CrAgS2 (R3m, 4 K) by measurement -> unit cell a = 3.488 Å, c = 20.414 Å, 17.93 Å³ per atom